How wide is the gap in SrCdGeSe₄? It's approximately 1.9 eV. The accepted value for the gap of Sr₂ZnCu₂(SeO)₂ is 2.16 eV. SrIn₂O₄ exhibits a gap of 3.6 eV. SrY₂S₄ (Eg = 3.1 eV) is a wide-gap material. Another example is SrSe, with a gap of around 3.81 eV. The accepted value for the gap of Sr0.95Ti0.95Cu0.05O3 is around 3.27 eV.